Experimental results

- CuBi(PSe3)2 (P-31c, 293 K): unit cell (measured) a = 6.54 Å, c = 13.26 Å
- Na3PSSe3 (I-43m): unit cell (measured) a = 7.24 Å
- C5H6N (P-1, 100 K): unit cell (measured) 8.8 Å³ per atom
- H7C5SNO5 (P21/c, 293 K): unit cell (measured) 10.0 Å³ per atom